Table 1. Band gap of some solids
Material	E_g (eV)
Hg3Te2UCl6	2.6
KMnCuTe2	0.95